For potassium tetrabromopalladate, the band gap is around 1.82 eV. P2Pd3S8 (Eg = 2.12 eV) is a semiconductor. UPd2Ga is a metallic conductor, and has no band gap. Another example is BaPd(IO3)4, with a band gap of 1.97 eV.